## Ti3GeC2 (P63/mmc, powder)
Lab-measured results
unit cell: a = 3.087 Å